Laboratory data

[measured] InSb (F-43m): Dissociation energy of substitutional Li in p-type InSb (the energy needed for an implanted Li atom to leave its lattice site), estimated from its measured stability up to about 425 K: value = 1.1 eV
[measured] CdTe (F-43m, film): Upper end of the optical band gap of Mo-doped CdTe films, which widens from 1.38 eV to this value as the Mo content is raised (series of undoped and nominally 1-5 wt% Mo films): value = 1.54 eV
[measured] GaP (F-43m): First acceptor level (-/0, Fe2+/Fe3+) of dilute Fe on the Ga site of GaP, above the valence-band top, as the transition enthalpy from thermal emission and capture rates: value = 0.82 eV
[measured] CdTe (F-43m, 14 K): Hydrostatic deformation potential of the direct band gap, dEg/dlnV, at 14 K, from the measured linear pressure coefficient of the bound-exciton line and known elastic constants (negative: the gap widens as the volume shrinks): value = -3.81 eV
[measured] GaSe (P63/mmc): Height of the acceptor level above the valence-band top in GaSe doped with 0.1 to 1 at.% Mn, from the 1.82 eV conduction-band-to-acceptor emission: value = 0.3 eV
[measured] SiC (R3m, 15-layer polytype): Photon energy of the V4 zero-phonon luminescence line of the negatively charged silicon vacancy (spin 3/2) in 15R-SiC (an internal transition of the defect; one of several inequivalent Si sites, site not assigned): value = 1.352 eV
[measured] ZnTe (F-43m, film, 295 K): Energy of the O-derived intermediate band above the valence band maximum at room temperature, in ZnTe with a nominal 1.3% of Te replaced by implanted O; positive means above the valence band (band-edge emission of the undoped crystal is at 2.24 eV): value = 1.8 eV
[measured] Si3N4 (P31c, nanostructure): Photon energy of the higher of two optical absorptions in heavily Al-doped Si3N4 nanobelts (Al amount not stated), ascribed to Al-induced defects; undoped Si3N4 absorbs at 5.0 eV instead: value = 4.2 eV
[measured] BaZrO3 (Pm-3m): Arrhenius activation energy (positive barrier, +/-0.01 eV) of the main dielectric relaxation that appears when Ti replaces Zr in BaZrO3, assigned to local hopping of off-centre Ti4+ ions; the same for 20%, 30% and 40% of Zr replaced by Ti, while pure BaZrO3 shows no such relaxation: value = 0.16 eV
[measured] UO2 (Fm-3m, polycrystal): Activation energy for the thermal migration of dilute chlorine implanted in UO2 (37Cl, 1e13 ions per cm2), from apparent diffusion coefficients after annealing within 1175-1475 K: value = 4.3 eV
[measured] CdGeAs2 (I-42d): Peak photon energy of the sub-gap absorption band in CdGeAs2 seen with light polarised along c, below 200 K, assigned to transitions from the shallow acceptor attributed to the Ge-on-As antisite up to shallow donor and/or conduction-band states: value = 0.56 eV
[measured] GaSe (P63/mmc, 77 K): Photon energy at 77 K of the below-gap impurity luminescence band that appears in Sb-doped p-type GaSe and grows stronger as Sb is added (not the band gap; Sb amount not stated): value = 1.66 eV